| Material | Eg (eV) |
|---|---|
| ZnSc2Se4 | 1.35 |
| Gd1.05Sc0.95Se3 | 1.2 |
| Li3Ge3Se6 | 2.08 |
| copper indium diselenide | 1.02 |